| Compound | Band gap (eV) |
|---|---|
| copper zinc silicon selenide (Cu2ZnSiSe4) | 2.2 |
| YIr2Si2 | 0 |
| silicon phosphide | 1.71 |
| TaGe1.5Si0.5 | 0 |
| CePtSi3 | 0 |
| Li2In2SiSe6 | 2.54 |